Bandgap
- RbCu2VS4: 1.45 eV
- Cu2CdGeSe4: 1.2 eV
- CuTh2: 0 eV
- Cu0.675Ga0.62Ge0.365S2: 2.24 eV